composition, source, value [dimensionless (c/a)]
"AlPt3 (Pm-3m, film, 6 nm): Tetragonal distortion c/a (out-of-plane over in-plane lattice parameter; below 1 means flattened along [001]) of a 6 nm L12 Pt74Al26 (001) film under in-plane biaxial tension from MgO(001). The nominal mismatch is 7% tensile, but the film is not coherent with the substrate (4.21 Å): its measured in-plane a is 3.91 Å and its out-of-plane c is 3.84 Å", measured, 0.98